K3Ta2S11's band gap is about 2.21 eV. Take the band gap of Y2Ta2O5N2 to be around 2.2 eV.